The bandgap is 0 eV for InPt3 and 2.3 eV for lithium platinate (Li2PtO3).